Researchers measured LaFS0.81Se0.19 (P4/nmm, diffuse reflectance) and found that its band gap is 2.53 eV.

When Eu2O3 (Ia-3, powder, cubic, O K-edge XANES and K-alpha XES) is measured, the band gap is 4.9 eV.